How wide is the forbidden gap in AgAlTe2? It's about 2.27 eV. The forbidden gap of Au2Al is 0 eV, as it is metallic. UAgCu4 is a metal, with no forbidden gap. With a forbidden gap of 0.87 eV, AgBiO3 is a semiconductor. The forbidden gap in AgBr0.75I0.25 amounts to 2.45 eV. Eg(Ag2SeO3) = 3.72 eV. AgAlGeSe4 has a 2.02 eV forbidden gap. Ag2ZnGeS4 has a forbidden gap of around 2.5 eV. For Ag6HgSiSe6, the forbidden gap is 1.0 eV. The forbidden gap of Eu3Ag2Ge2Se8 is about 2.0 eV.